Tl2CdGeSe4 is a semiconductor with an energy gap of 1.71 eV. The energy gap in Cu2ZnSn0.3Ge0.7S4 amounts to 1.98 eV. The accepted value for the energy gap of manganese germanium nitride is around 2.5 eV. Another example is Cu0.68Ga0.64Ge0.35S2, with an energy gap of 2.3 eV. Ag0.5Ga0.5Ge0.5Se2's energy gap is around 1.86 eV. With an energy gap of about 3.0 eV, Rb4GeP4S12 is a semiconductor.